The accepted value for the band gap of Sm2Te3 is approximately 0.7 eV. Bi2TeSe2 is characterized by a band gap of approximately 0.25 eV. Eg(Te3Cl2) = 1.52 eV. Ge2Sb2Te5 is known to have a band gap of 0.5 eV. The accepted value for the band gap of ZnIn2Te4 is 1.4 eV. What is the band gap of Cd0.9482Zn0.0518Te? It is 1.54 eV. Hg0.8Cd0.2Te (Eg = 0.17 eV) is a narrow-gap material. How wide is the band gap in MnZnTe2? It's 2.0 eV. Cu2Te is a semiconductor with a band gap of around 1.04 eV. TeO3 is known to have a band gap of 3.25 eV.